Reported measurements

compound, source, unit cell
Hg0.85Fe0.15Se (F-43m), lab-measured, a = 6.022 Å
Cs2Cu2Sb2Se5 (P-1), lab-measured, 30.42 Å³ per atom